The energy gap of BaCu3GaS4 is 2.2 eV. BaGdCuSe3 is a semiconductor with an energy gap of approximately 1.96 eV. CuAlS2's energy gap is approximately 3.5 eV. The energy gap of Cu2Tl2SnS4 is 1.4 eV. The conduction band of EuScCuS3 lies about 1.63 eV above its valence band. Cu2Sb has no energy gap: it is a metal. The valence and conduction bands of CsZnAgS2 are separated by 2.12 eV. CsCdCeSe3 has a wider energy gap (2.4 eV) than Cs2BiAgBr6 (2.19 eV). Cs2SnCl5.77Br0.23 is known to have an energy gap of approximately 4.63 eV.